Ho2Al3Si2 has a band gap of 0 eV. It is a metal.

Nb5SiB2 has a band gap of 0 eV. It is a metal.